Task: give the experimental result for TlBiSe2 (R-3m).
Answer: unit cell a = 4.25 Å

Q: What unit cell has been measured for Ti0.1Zr0.9Co (Pm-3m)?
A: a = 3.179 Å.

Q: What unit cell has been measured for Sr2FeCoO6 (I4/m, powder, tetragonal double perovskite, Fe/Co disordered, 12 K)?
A: a = 5.436 Å, c = 7.701 Å.

Task: give the experimental result for H6RhC6IN2O2 (P-1, 180 K).
Answer: unit cell 13.98 Å³ per atom

Q: What unit cell has been measured for MnCo1.56Ge0.44 (P63/mmc, powder, hexagonal Laves, 2x2x1 superstructure of MgZn2 type)?
A: c = 7.716 Å.

Q: What unit cell has been measured for Ti2GeC (P63/mmc, powder)?
A: a = 3.079 Å.

Q: What unit cell has been measured for H5C5N4Cl (Cmce, 298 K)?
A: a = 6.481 Å, b = 9.831 Å, c = 21.623 Å, 11.48 Å³ per atom.

Q: What unit cell has been measured for CdS (F-43m)?
A: a = 5.81 Å, 24.52 Å³ per atom.

Task: give the experimental result for LiAlSe2 (Pna21, powder).
Answer: unit cell c = 6.517 Å

Task: give the experimental result for KNaSe (Pnma, powder).
Answer: unit cell a = 8.063 Å, b = 4.817 Å, c = 8.651 Å

Q: What unit cell has been measured for Fe3As2H16O16 (C2/m, 298 K)?
A: 8.83 Å³ per atom.

Task: give the experimental result for C29H23OP (Cc, 273 K).
Answer: unit cell a = 15.88 Å, b = 9.954 Å, c = 15.133 Å

Task: give the experimental result for C2H3 (P-1, 296 K).
Answer: unit cell 8.47 Å³ per atom

Task: give the experimental result for Ni(BO2)2 (C2/c).
Answer: unit cell a = 9.246 Å, b = 5.523 Å, c = 4.429 Å

Q: What unit cell has been measured for (NH4)2NaFeF6 (Fm-3m)?
A: a = 8.483 Å.

Q: What unit cell has been measured for RbB3O5 (P212121)?
A: a = 5.382 Å, b = 8.209 Å, c = 10.092 Å, 12.39 Å³ per atom.

Task: give the experimental result for N2H14PbC4I6 (P21/c, 173 K).
Answer: unit cell 17.43 Å³ per atom

Task: give the experimental result for CeCu2Si0.282Ge1.718 (I4/mmm, 27 K).
Answer: unit cell a = 4.118 Å, c = 10.069 Å

Q: What unit cell has been measured for AgFeO2 (R-3m, powder, 3R delafossite, hexagonal setting, 300 K)?
A: a = 3.039 Å, c = 18.584 Å.

Task: give the experimental result for CoHC5O4 (C2/m, 150 K).
Answer: unit cell 10.00 Å³ per atom

Task: give the experimental result for NH7PbC3O2Br2 (P21/c, 82 K).
Answer: unit cell 12.67 Å³ per atom

Task: give the experimental result for Hf4Al3 (P6/mmm, powder).
Answer: unit cell a = 5.334 Å, c = 5.429 Å

Q: What unit cell has been measured for MoS1.8Se0.2 (P63/mmc)?
A: a = 3.173 Å.

Q: What unit cell has been measured for Sc2Ni21B6 (Fm-3m, 293 K)?
A: a = 10.594 Å, 10.25 Å³ per atom.